The band gap is 2.3 eV in NaFe(WO4)2, against 2.06 eV in LuFeO3.